The conduction band of La3Ir3O11 lies approximately 0.06 eV above its valence band. For LaRu2As2, the band gap is zero. The band gap of LaTe3 is 0 eV, as it is metallic. The valence and conduction bands of Kr are separated by 11.61 eV. K2Hg3Sn2S8 has a band gap of 2.4 eV. For KHgSbSe3, Eg = 1.85 eV.